In has no bandgap: it is a metal. The conduction band of Ga1.04In0.96P2 lies about 1.9 eV above its valence band. What is the bandgap of CeNiIn4? It has none, as it is a metal. For Na3InP2, the bandgap is around 1.37 eV. The valence and conduction bands of NaInO2 are separated by 3.9 eV. The accepted value for the bandgap of Hg5In2Te8 is approximately 0.7 eV. Eg(CsInSe2) = 2.81 eV. It takes 4.36 eV to lift an electron across the bandgap of Ga1.8In0.2O3. Eg(Ga0.75In0.25Sb) = 0.5 eV. InN has a 0.7 eV bandgap.